Calcium nitride is a semiconductor with a gap of 1.55 eV. Ca5C60 is a metal (Eg = 0 eV). Ca2Si5N8 exhibits a gap of about 4.96 eV. What is the gap of ThPt2B2C? It has none, as it is a metal. Lanthanum nickel carbide is metallic, so its gap is 0 eV. What is the gap of MoVC? It has none, as it is a metal.